Cu2P2C12O7 (Pbcn) by measurement -> unit cell a = 8.101 Å, b = 5.311 Å, c = 29.259 Å, 13.68 Å³ per atom
Er10RuAl3 (P63/mmc) by measurement -> unit cell a = 9.397 Å, c = 9.476 Å